Reported measurements

[experimental] CeRu2Al10 (Cmcm, orthorhombic YbFe2Al10-type): magnetic order = antiferromagnetic
[experimental] Fe3C (Pnma, powder, orthorhombic cementite): magnetic order = ferromagnetic
[experimental] LaFeAsO (P4/nmm, in stripes that alternate along c, at 2 K, by neutron diffraction, on a powder): magnetic order = antiferromagnetic
[experimental] CoSb2 (P21/c, diamagnetic): magnetic order = none